NpSn3 has a gap of 0 eV. It is a metal. NpOs2 is a metallic conductor, and has no gap. The gap of NpAl2 is 0 eV, as it is metallic. HoNi0.92Sb is a narrow-gap material. Its gap is around 0.15 eV.